| Material | Forbidden gap (eV) |
|---|---|
| Tb2O3 | 3.8 |
| CeVO4 | 1.8 |